KLaTiO4 possesses a band gap of 4.09 eV. YMn2O5 is characterized by a band gap of 1.21 eV. CaTa2O6 is a wide-gap material. Its band gap is 4.0 eV. What is the band gap of Bi2O2(BO2(OH))? It is approximately 2.85 eV. The band gap in Cu2O amounts to around 2.1 eV. The band gap of Ba3In2O5Cu2S1.5Se0.5 is around 1.65 eV.